MnBi is a metal (Eg = 0 eV). For Mn₂P, the band gap is zero. Co₂MnGa is a metal (Eg = 0 eV). It takes about 1.31 eV to lift an electron across the band gap of MnV₂O₆.